| Crystal | Bandgap (eV) |
|---|---|
| Ba2ScTaO6 | 4.66 |
| LaTa3O9 | 3.87 |
| tantalum nickel sulfide (Ta2NiS5) | 0.27 |
| TaGeSi | 0 |
| RbNdTa2O7 | 4.54 |
| RhTa | 0 |